Tm2Fe3Si5 is a metal, with no band gap.

Na2FeH4C5(N2O)3 is known to have a band gap of 2.45 eV.

Iron sesquioxide is a semiconductor. Its band gap is 2.2 eV.

It takes 2.8 eV to lift an electron across the band gap of zinc nitride fluoride.

Barium fluoride bromide (BaBrF) exhibits a band gap of around 8.3 eV.

With a band gap of 8.12 eV, NH4Be2BO3F2 is an insulator.